It takes 7.6 eV to lift an electron across the bandgap of LiBr.

Li₆PS₅Cl is a wide-gap material. Its bandgap is approximately 3.88 eV.

For Li₃VO₄, the bandgap is approximately 3.87 eV.

LiLa₃SnS₇ is known to have a bandgap of around 2.4 eV.